Band gap
- La₄Ge₃S₆O₆: 3.67 eV
- LaF₃: 9.7 eV
- AlLa₃: 0 eV
- LaOMnAs: 1.07 eV
- LaCu₅: 0 eV
- La₃Se₄Cl: 1.75 eV